Values from experiment

As measured, SiPbO3 (P2/c, at 589 nm, middle principal value) is found to have a refractive index of 2.